Going from Ni0.5Zn0.5Fe2O4 to cesium sodium iron chloride (Cs2NaFeCl6), the energy gap rises from 2.02 eV to 2.07 eV.